BaC₆ is a metal (E_g = 0 eV).

The valence and conduction bands of C₁₄H₁₀ are separated by 3.9 eV.

C (diamond) has a 5.47 eV band gap.

Ca₅C₆₀ has a band gap of 0 eV. It is a metal.

C₂RhU₂ is a metal (E_g = 0 eV).

CoC₂(SN)₂ possesses a band gap of about 3.2 eV.